Zn₂PN₃ is a wide-gap material. Its band gap is 3.7 eV.

Ba₃NaN has no band gap: it is a metal.